| formula | value [meV per mol% O], measured |
|---|---|
| ZnS (F-43m, powder, 300 K): Decrease of the band gap of zinc-blende ZnS per 1 mol% of O substituted for S (positive means the gap narrows), from the nearly linear red shift of the free-exciton cathodoluminescence band at 300 K, for about 0.1 to 1 mol% O | 75 |